What is the bandgap of LaFeSiH? It has none, as it is a metal. RbCaF3 is an insulator. Its bandgap is about 10.9 eV. YOF possesses a bandgap of around 7.2 eV. GaF3 is characterized by a bandgap of about 9.8 eV. BaFMgBi and RbF have bandgaps of 0.9 and 10.3 eV, respectively. K2SiF6 ($E_g$ = 9.6 eV) is an insulator. PbClF and LiSrAlF6 have bandgaps of 5.2 and 10.4 eV, respectively. For LaFS0.11Se0.89, the bandgap is 2.23 eV.